Experimental results

[measured] Cu2CdGeS0.8Se3.2 (Pmn21): unit cell = a = 7.994 Å, b = 6.81 Å, c = 6.534 Å
[measured] Mn3InN0.89 (Pm-3m, 295 K): unit cell = a = 4.012 Å
[measured] InCuMo2O8 (C2/c): unit cell = 11.46 Å³ per atom
[measured] CaCO3 (P1): unit cell = 12.37 Å³ per atom
[measured] Sr3Sc2Cu2S2O5 (I4/mmm, powder): unit cell = a = 4.07 Å, c = 26.02 Å
[measured] ZnSe (F-43m, nanostructure): unit cell = a = 5.668 Å
[measured] HfZrTiNbSe8 (P-3m1): unit cell = a = 3.631 Å, c = 6.128 Å
[measured] Sn4Pd (Ccce): unit cell = a = 6.442 Å, b = 11.445 Å, c = 6.389 Å, 23.55 Å³ per atom